For LiAsSe₂, Eg = 1.06 eV.

The valence and conduction bands of LiGe₂N₃ are separated by 4.16 eV.

What is the gap of Li₂BaGeS₄? It is around 3.66 eV.

Consider caesium lithium molybdate, which has a gap of 4.2 eV.

Li₂HgGeSe₄ has a 2.27 eV gap.

The gap of Li₂SrGeS₄ is approximately 3.75 eV.

Another example is lithium magnesium germanate (Li₂MgGeO₄), with a gap of approximately 5.47 eV.

For Li₄WO₅, Eg = 4.0 eV.

For LiIn₂CuSe₄, Eg = 1.5 eV.

The valence and conduction bands of lithium peroxide (Li₂O₂) are separated by 3.0 eV.